Some typical values of the band gap are 0.12 eV for GaNb4Se8 and 0 eV for Ga3Zr.